Experimental results

Experiment gives Cs2ZnGe3Te8 (P212121, 293 K) a unit cell of a = 8.134 Å, b = 13.114 Å, c = 18.826 Å, 35.86 Å³ per atom.

Experiment gives Mn9Au31 (P4/m) a unit cell of a = 12.6 Å, c = 4 Å, 15.88 Å³ per atom.

Experiment gives K2P2Pd (Cmcm) a unit cell of a = 6.355 Å, b = 13.898 Å, c = 5.9 Å, 26.05 Å³ per atom.

Experiment gives Yb8Tl3 (P-1) a unit cell of 32.38 Å³ per atom.